NaRhO₂ and Cs2NaY0.997Ce0.003Br6 have forbidden gaps of 1.8 and 6.16 eV, respectively.